Bandgap
- TiS3: 1.07 eV
- Ag0.5In0.5ZnS2: 1.95 eV
- Ge38Sb8I8: 1.16 eV
- KSb: 0.9 eV
- Dy4GaSbS9: 2.58 eV
- Sb2S3: 1.7 eV
- InSb: 0.17 eV
- Rb3Sb2Br9: 2.48 eV
- SbNbO4: 3.1 eV
- CuSbS2: 1.5 eV